Experiments find that YbPdMg (Pnma) has a unit cell of b = 4.24 Å.
Experiment gives ZnNi3N (Pm-3m, powder, 298 K) a unit cell of a = 3.76 Å.
Experiments find that Ce3Si2S8I (C2/c) has a unit cell of 24.1 Å³ per atom.
Experiments find that GaSnBO4 (Pnma, powder) has a unit cell of c = 7.91 Å.
Experiment gives HgH3C5I2Br2N (C2/c, 293 K) a unit cell of 20.8 Å³ per atom.
Experiment gives AsS (P21/c, 293 K) a unit cell of 25.0 Å³ per atom.
Experiments find that NdTe3 (Cmcm) has a unit cell of a = 4.35 Å, b = 25.8 Å, c = 4.35 Å.
Experiment gives KBCF6 (P21/c) a unit cell of 13.6 Å³ per atom.
Experiment gives FeNi (P4/mmm) a unit cell of a = 2.53 Å, c = 3.58 Å, 11.5 Å³ per atom.
Experiment gives NaSbF6 (Fm-3m, powder) a unit cell of a = 8.18 Å.
Experiment gives Nb3Ag2TeS6 (P-62m, 100 K) a unit cell of a = 5.72 Å, c = 8.22 Å.
Experiment gives Zr2V0.96Co3.04 (Fd-3m) a unit cell of a = 7.08 Å.
Experiments find that K2RuNCl5O (P212121) has a unit cell of a = 6.88 Å, b = 10.36 Å, c = 13.29 Å, 23.7 Å³ per atom.
Experiment gives Zn2Mo3O8 (P63mc) a unit cell of a = 5.76 Å, c = 9.9 Å, 10.9 Å³ per atom.
Experiment gives SrTiO3 (Pm-3m) a unit cell of a = 3.91 Å, 11.9 Å³ per atom.
Experiments find that PH14C4ClO (C2/c, 173 K) has a unit cell of 10.1 Å³ per atom.
Experiment gives CePaO4 (Fm-3m) a unit cell of a = 5.46 Å.
Experiments find that GaH12C4NCl4 (Pbcm, 226 K) has a unit cell of a = 6.37 Å, b = 12.83 Å, c = 14.12 Å, 13.1 Å³ per atom.
Experiments find that La3TiBi5 (P63/mcm, 293 K) has a unit cell of a = 9.7 Å, c = 6.46 Å, 29.3 Å³ per atom.
Experiment gives Al1.994Fe0.006SiO5 (Pnnm) a unit cell of a = 7.79 Å.
Experiments find that PbMo0.54W0.46O4 (I41/a) has a unit cell of a = 5.44 Å, c = 12.08 Å.
Experiment gives Sm0.55Y0.45S (Fm-3m, 295 K) a unit cell of a = 5.66 Å.
Experiments find that PuRh2 (Fd-3m) has a unit cell of a = 7.49 Å, 17.5 Å³ per atom.
Experiments find that Zr3SO9 (P-3) has a unit cell of a = 6.31 Å, c = 10.25 Å, 13.6 Å³ per atom.
Experiment gives C8H8N2O3 (P-1, 130 K) a unit cell of 9.5 Å³ per atom.
Experiments find that GdMgPd (P-62m) has a unit cell of a = 7.5 Å, c = 4.04 Å, 21.9 Å³ per atom.
Experiment gives CeSbAu (P63/mmc, 295 K) a unit cell of a = 4.61 Å, c = 16.63 Å, 25.6 Å³ per atom.
Experiments find that GdFe10Cr2 (I4/mmm) has a unit cell of a = 8.48 Å, c = 4.75 Å.
Experiment gives Li13P4N10Cl3 (Fm-3m, 298 K) a unit cell of a = 13.93 Å, 11.3 Å³ per atom.
Experiment gives YTiTaO6 (Pbcn) a unit cell of a = 14.57 Å, b = 5.5 Å, c = 5.18 Å.
Experiment gives Sc2Te3 (Fddd, 298 K) a unit cell of a = 8.22 Å, b = 11.63 Å, c = 24.61 Å, 29.4 Å³ per atom.
Experiments find that TeH8C4Cl4O2 (P21/m, 173 K) has a unit cell of 14.0 Å³ per atom.